| Crystal | Bandgap (eV) |
|---|---|
| Ce5Rh4 | 0 |
| CeV2BiO8 | 1.69 |
| CeCrB4 | 0 |
| Cu6PS5Cl | 2.22 |
| silver chloride (AgCl) | 3.2 |
| lead chloride fluoride | 5.2 |